Laboratory data

Task: give the experimental result for Hf2MnOs5B2 (P4/mbm, polycrystal).
Answer: unit cell a = 9.43 Å, c = 3.06 Å

Q: What unit cell has been measured for LiCo0.75Mn1.25O4 (Fd-3m)?
A: a = 8.1 Å.